For GeS0.15Se0.85, the band gap is 1.21 eV.

Consider Cu2.05Mn0.98Sn0.99Se4, which has a band gap of about 1.21 eV.

Consider SnS0.1Se0.9, which has a band gap of 0.86 eV.

SnSe0.87S0.1I0.03 (E_g = 0.93 eV) is a semiconductor.

CuAl0.5Ga0.5Se2 exhibits a band gap of 2.21 eV.

Another example is ZrSSe, with a band gap of about 1.46 eV.

CuCrSnSe₄ exhibits a band gap of around 0.5 eV.

Another example is ZnSe0.5Te0.5, with a band gap of about 2.3 eV.

With a band gap of 0.3 eV, Bi₂Te₂Se is a narrow-gap material.

Take the band gap of SnS0.4Se1.6 to be about 1.41 eV.